By experiment, one obtains for KHgC3N3O3 (Pnma) a unit cell of a = 10.152 Å, b = 3.993 Å, c = 17.729 Å, 16.33 Å³ per atom.

By experiment, one obtains for P2Pd3S8 (P-3m1) a unit cell of a = 6.836 Å, c = 7.239 Å, 22.54 Å³ per atom.

Measurements on Tl (P63/mmc, 5 K) yield a unit cell of a = 3.438 Å, c = 5.478 Å, 28.04 Å³ per atom.

By experiment, one obtains for CrCu(PSe3)2 (C2) a unit cell of a = 6.221 Å, b = 10.77 Å, c = 6.935 Å.